Table 5. Band gap of some solids
Material	Eg (eV)
AgIn5S8	1.8
Ga0.5In0.5As	0.72
Ga0.2In1.8Se3	1.98
Ba2GdInSe5	2.24